Laboratory data

[experimental] CeIrAl4Si2 (P4/mmm, powder, tetragonal KCu4S3 type, 30 K): unit cell = a = 4.23 Å, c = 8.01 Å
[experimental] Li7SbO6 (R3): unit cell = a = 5.393 Å, c = 15.084 Å, 9.05 Å³ per atom